Nd2Sn2O7 is characterized by a band gap of about 3.5 eV. CeScO3 is a semiconductor with a band gap of 2.91 eV. Ag5IO6 and KBiO3 have band gaps of 1.4 and 2.04 eV, respectively.